Reported measurements

## Bi (R-3m): Volume per atom of the bcc phase of Bi (high-pressure Bi-V), extrapolated to zero pressure by a Vinet fit to room-temperature compression data from 10 to 259 GPa; the volume itself, smaller than the 35.46 A^3 per atom of ambient R-3m Bi
Experimental results
value: 31.67 A^3/atom